The bandgap is 0 eV for IrSi3 and 6.69 eV for Y2SiO5.